With a band gap of 3.1 eV, SrY2S4 is a wide-gap material. It takes about 0.64 eV to lift an electron across the band gap of PtS. For WS2, $E_g$ = 1.35 eV. SnS1.76Se0.24 is known to have a band gap of 1.95 eV. Another example is NiC2(SN)2, with a band gap of approximately 2.5 eV. CuPS3 is a semiconductor with a band gap of about 2.2 eV. Cu3AsS3 exhibits a band gap of about 1.0 eV. How wide is the band gap in BiCuSO? It's around 1.07 eV. The band gap of Zn4In2S7 is about 2.79 eV. It takes 3.02 eV to lift an electron across the band gap of LiLa3GeS7.